Table 9. Band-gap energy of some solids
Material	$E_g$ (eV)
Ba0.35Sr0.65Si2	1.15
ZnSiP₂	2.1
Sr₂Si₅N₈	4.68
CdSiAs₂	1.55
NbSi₂	0
Si₆O₃H₆	2.6
BaYSi₄N₇	4.9
(K₃I)SmB₁₂(GaS₄)₃	2.35
SmInO₃	4.12
SmOCl	4.74